Reported measurements

| composition | value [A^3/atom], measured |
|---|---|
| Ta (Im-3m, 300 K): Volume per atom of bcc Ta compressed to 5.0 GPa in helium at 300 K (1986 ruby scale), down from 18.033 A^3 at ambient pressure | 17.585 |